The gap in Cd0.89Mn0.11Te amounts to about 1.75 eV.

The valence and conduction bands of AgTe are separated by approximately 0.73 eV.

Tl₂Hg₃Te₄ exhibits a gap of approximately 0.9 eV.

The gap in Ba₃GeTeS₄ amounts to 2.5 eV.

For RbCuTeS₃, the gap is about 1.95 eV.

Ti₂Te₂P is metallic, so its gap is 0 eV.